Ti₃Bi
Bandgap: 0 eV

Fe₂TiO₄
Bandgap: 2.12 eV

Cs2Sn0.25Ti0.75Br6
Bandgap: 1.81 eV

Ti0.9375V0.0625O2
Bandgap: 2.91 eV